It takes 2.53 eV to lift an electron across the gap of SmSF.

Ru2Si3 (orthorhombic) has a wider gap (1.08 eV) than RuSi (0.26 eV).

BaRu2As2 is a metallic conductor, and has no gap.

Ru2Zr is a metal (E_g = 0 eV).

The gap of URu2Al10 is 0 eV, as it is metallic.